The band gap is 2.49 eV for Zn0.83Cd0.17Se and 1.74 eV for cadmium selenide (CdSe).